Table 4. Gap of some solids
Material	$E_g$ (eV)
NdTe2	0.48
FeSb2Te	0.27
Cu0.55Ag0.4InTe2	0.89
GaSe0.7Te0.3	1.79
Cs2Te	3.3
PbIn6Te10	1.08
K6CdTe4	2.51
Cd0.877Zn0.123Te	1.58
ThSeO	1.65
Ir2Th	0